The bandgap is 2.36 eV for K2Sn2S5, 2.2 eV for K2CdSnS4, 3.29 eV for KTiAsO5, 5.4 eV for KSc(SeO3)2, 3.0 eV for K2Zn3Se4, 11.61 eV for krypton (Kr), 0 eV for LaRu3Si2, 5.6 eV for lanthanum lutetium oxide (LaLuO3), 3.87 eV for LaTa3O9 and 3.26 eV for Pb0.67La0.22TiO3.